LaZnAsO and PbBi2Nb2O9 have forbidden gaps of 1.5 and 2.88 eV, respectively. The accepted value for the forbidden gap of Na2HC3N3O3 is 5.06 eV. Consider Rb2HC3N3O3, which has a forbidden gap of 4.96 eV. The conduction band of Ba3GeO lies 0.58 eV above its valence band. $E_g$(ZrSiO4) = 6.5 eV.